In1.2Ga0.8HgSe4 is a semiconductor whose gap is around 1.79 eV.

It takes 2.6 eV to lift an electron across the gap of Na2GeSe3.

Another example is As2Se3, with a gap of around 2.1 eV.

Take the gap of CuGa3Se5 to be approximately 1.82 eV.